Measured properties

| formula | static permittivity, measured |
|---|---|
| Al0.88In0.12N (P63mc, along c) | 10.9 |